PtSb₂ is known to have a bandgap of approximately 0.1 eV.

LaPtSi is a metal (Eg = 0 eV).

PtS₂'s bandgap is 0.95 eV.

Another example is Pr₄Se₃O₄, with a bandgap of approximately 1.87 eV.

What is the bandgap of Pr? It has none, as it is a metal.

For PrSi, the bandgap is zero.

CsZnPrTe₃ exhibits a bandgap of around 2.12 eV.

PrO₂ is a semiconductor whose bandgap is 2.0 eV.

Lu0.5Pr0.5VO4 is known to have a bandgap of 3.21 eV.

PrFe₄As₁₂ is a metal (Eg = 0 eV).